| Crystal | Forbidden gap (eV) |
|---|---|
| NaAsS2 | 2.23 |
| Ag2BaSnS4 | 1.88 |